Cd(SbO₃)₂
Gap: 3.48 eV

Ba₂AlSbS₅
Gap: 2.57 eV

Sb₅O₇I
Gap: 3.3 eV

SbSeI
Gap: 1.7 eV

BaGa₂Sb₂
Gap: 0.35 eV

YPtSb
Gap: 0.16 eV

SbTaO₄
Gap: 3.7 eV

ZnSb₂O₆
Gap: 3.38 eV

IrSb₂
Gap: 0.98 eV

AlSb
Gap: 1.6 eV